Consider Cu2CdSnS4, which has a band gap of around 1.38 eV. What is the band gap of Mn3SnC? It has none, as it is a metal.